Q: What static permittivity has been measured for K2PtBr4 (P4/mmm, in the basal plane)?
A: 7.1.

Q: What static permittivity has been measured for CdTe (F-43m)?
A: 10.

Task: give the experimental result for KClO3 (P21/m, 295 K).
Answer: static permittivity 5.1

Task: give the experimental result for Sm2CuO4 (I4/mmm, in the basal plane, 300 K).
Answer: static permittivity 20

Task: give the experimental result for Bi0.35Y0.65VO4 (I41/amd).
Answer: static permittivity 20

Task: give the experimental result for LiBr (Fm-3m, 293 K).
Answer: static permittivity 13

Q: What static permittivity has been measured for LiMg0.9Zn0.1PO4 (Pnma)?
A: 6.7.

Task: give the experimental result for ZnS (F-43m, 300 K).
Answer: static permittivity 8.9

Q: What static permittivity has been measured for Sr2Nb2O7 (Cmc21, orthorhombic layered perovskite-related, n=4, along c, 300 K)?
A: 43.

Task: give the experimental result for SrF2 (Fm-3m, 300 K).
Answer: static permittivity 6.5

Task: give the experimental result for BN (P63/mmc, hexagonal, layered, along c).
Answer: static permittivity 3.4

Task: give the experimental result for Zn2Te3O8 (C2/c, polycrystal).
Answer: static permittivity 16